It takes around 3.3 eV to lift an electron across the band gap of Zn3(PS4)2.

CdSnP2 is known to have a band gap of about 1.17 eV.

LuPO4 has a band gap of 8.27 eV.

For BaFe2(PO4)2, E_g = 1.5 eV.

As0.19P0.81's band gap is 0.2 eV.

The band gap in As0.7P0.3 amounts to approximately 0.28 eV.